| Compound | $E_g$ (eV) |
|---|---|
| lanthanum dihydride (LaH₂) | 0 |
| lanthanum orthoniobate (LaNbO₄) | 4.35 |
| LaOs₄Sb₁₂ | 0 |
| LaFe₄Sb₁₂ | 0 |
| Sr0.93La0.07TiO3 | 3.15 |
| lanthanum monoselenide | 0 |